Take the band gap of Cs2TiBr2I4 to be about 1.04 eV.

$E_g$(Cs2InAgBr6) = 2.36 eV.

Going from Cs3Bi2Br4.44I4.56 to Hg3AsS4Br, the band gap rises from 2.13 eV to 2.43 eV.